GaTe0.65Se0.35's energy gap is approximately 1.8 eV. Cu7GeSe5I (Eg = 1.37 eV) is a semiconductor.